The band gap in Ag₂CdGeS₄ amounts to around 2.32 eV.

Cd₅Te₄Se exhibits a band gap of about 1.43 eV.